Eg(Sr(ZnSb)₂) = 0.27 eV.

What is the forbidden gap of Rb₇Sb₃Cl₁₆? It is about 3.27 eV.

The valence and conduction bands of Co(SbO₃)₂ are separated by approximately 1.82 eV.

With a forbidden gap of 5.0 eV, NaSb₃F₁₀ is a wide-gap material.

Pb₉Sb₂₂S₄₂ is characterized by a forbidden gap of approximately 1.48 eV.

K₆Sb₁₂O₁₈(SbS₃)₂ possesses a forbidden gap of 2.25 eV.